Values from experiment

Measurements on LaCoGe (P4/nmm) yield a unit cell of a = 4.194 Å, c = 7.028 Å, 20.60 Å³ per atom.
By experiment, one obtains for C6H8O6N (P-1, 293 K) a unit cell of 9.24 Å³ per atom.
Measurements on Ni3Sb (Pmmn) yield a unit cell of a = 4.301 Å, b = 5.35 Å, c = 4.526 Å, 13.02 Å³ per atom.
By experiment, one obtains for Al2P2H8C2NO8F (P21/c) a unit cell of 9.90 Å³ per atom.
Measurements on Cr2O3 (R-3c) yield a unit cell of a = 4.953 Å, c = 13.578 Å, 9.62 Å³ per atom.
Measurements on Ba3Yb2TeO5 (P4/mmm, 180 K) yield a unit cell of a = 4.362 Å, c = 11.76 Å, 20.34 Å³ per atom.
Measurements on Nd2Re3Si5 (P4/mnc) yield a unit cell of a = 11 Å, c = 5.652 Å, 17.10 Å³ per atom.
Measurements on C8H6FNO (P21, 180 K) yield a unit cell of 10.16 Å³ per atom.
By experiment, one obtains for EuAg4As2 (R-3m) a unit cell of c = 23.722 Å.
Measurements on C8H10NO4 (P-1, 293 K) yield a unit cell of 8.92 Å³ per atom.
Measurements on CuO (I4/mmm, film, 1.75 nm) yield a unit cell of a = 2.76 Å.
By experiment, one obtains for VSb2O5 (Pnma) a unit cell of a = 5.509 Å, b = 17.916 Å, c = 4.79 Å, 14.77 Å³ per atom.
Measurements on C14H10O4S4 (P21/c, 233 K) yield a unit cell of b = 10.825 Å.
By experiment, one obtains for Li3ScB2O6 (P21/c, 293 K) a unit cell of 9.69 Å³ per atom.
By experiment, one obtains for Rb8ThMo6O24 (C2/c, 293 K) a unit cell of 18.09 Å³ per atom.
By experiment, one obtains for KCo2As2 (I4/mmm, ThCr2Si2-type tetragonal, 300 K) a unit cell of a = 3.805 Å, c = 13.573 Å.
Measurements on NaLiV2O6 (C2/c) yield a unit cell of 13.27 Å³ per atom.
Measurements on Tl2FeC5N6O (Cc) yield a unit cell of 17.27 Å³ per atom.
By experiment, one obtains for TbCd3 (P63/mmc) a unit cell of a = 6.585 Å, c = 4.925 Å, 23.12 Å³ per atom.
By experiment, one obtains for YbIr2 (Fd-3m, powder) a unit cell of a = 7.477 Å.
Measurements on Ba2ErTaO6 (Fm-3m) yield a unit cell of a = 8.424 Å.
Measurements on EuCl3 (P63/m, powder) yield a unit cell of c = 4.133 Å.
Measurements on H5C6NO3 (P21/c, 293 K) yield a unit cell of 9.76 Å³ per atom.
By experiment, one obtains for RbGaH2 (Pnma, 298 K) a unit cell of a = 7.454 Å, b = 4.484 Å, c = 9.547 Å, 19.94 Å³ per atom.